Band gap
- Rb₃Na(MoO₄)₂: 4.84 eV
- RbI: 6.1 eV